What is the band gap of Cs2MnP2Se6? It is 2.19 eV.

GaV4Se8 is a narrow-gap material. Its band gap is 0.17 eV.

Another example is CuGaS0.5Se1.5, with a band gap of about 1.87 eV.

It takes about 0.71 eV to lift an electron across the band gap of CuInSnSe4.